FeSi is characterized by a bandgap of 0.06 eV. It takes around 2.08 eV to lift an electron across the bandgap of Ca3Fe2Cl2O5. The bandgap of La4FeSb2S10 is about 1.0 eV. Bi2Fe4O9's bandgap is approximately 2.1 eV. For TaFeSb, $E_g$ = 0.53 eV. For YbFe4Sb12, the bandgap is zero.